The band gap of RhSn2 is 0 eV, as it is metallic.

For Y2Rh3Sn5, the band gap is zero.

What is the band gap of Rh17S15? It has none, as it is a metal.

LaRhP is a metal, with no band gap.

Rh2Te is a metal, with no band gap.

LiGa2Rh is a metallic conductor, and has no band gap.

YRh3B is metallic, so its band gap is 0 eV.

The accepted value for the band gap of RhAsS is 1.2 eV.

For Pr2Rh3Ge5, the band gap is zero.

BiRhO3's band gap is about 1.3 eV.